| Material | Bandgap (eV) |
|---|---|
| Ba3In2O5Cu2S0.5Se1.5 | 1.44 |
| GaS0.37Se0.63 | 2.24 |